HoNiSb is a narrow-gap material. Its forbidden gap is 0.15 eV.

CeNiIn4 has a forbidden gap of 0 eV. It is a metal.

The forbidden gap of CeNiAsO is 0 eV, as it is metallic.

Ni(HO)2 has a forbidden gap of 3.5 eV.

TiNi2Al has no forbidden gap: it is a metal.

Ce7Ni3 is a metal, with no forbidden gap.

Sr2NiTeO6 is a wide-gap material. Its forbidden gap is approximately 3.71 eV.

The forbidden gap of La3Ni4Si4 is 0 eV, as it is metallic.

La3Ni2B2N3 is a metallic conductor, and has no forbidden gap.

Ni2B has no forbidden gap: it is a metal.